CeSb is a metal ($E_g$ = 0 eV). The gap of InSbMoO6 is 2.9 eV.